Measured properties

| composition | value [GPa], lab-measured |
|---|---|
| Zr (P6/mmm): Pressure at which the omega phase transforms to the bcc beta phase in Zr with 33 at.% Hf, marked by a jump in superconducting Tc; it rises with Hf content (35.0 GPa at 20 at.% Hf) | 40.9 |
| SrCo2As2 (I4/mmm, powder, tetragonal to collapsed tetragonal, 300 K): onset of tetragonal to collapsed-tetragonal transition on compression at ambient temperature | 6.8 |
| ZnTe (F-43m, powder): Pressure at which zinc-blende ZnTe begins to turn into the cinnabar (P3121) phase on compression in neon: 9.6 GPa. Cinnabar gives way to Cmcm at 12.1 GPa, and no rocksalt phase was seen | 9.6 |
| BaMoO4 (I41/a, powder): Hydrostatic pressure at which scheelite BaMoO4 (I41/a) transforms to the monoclinic fergusonite structure (I2/a) on compression; first order and reversible | 5.8 |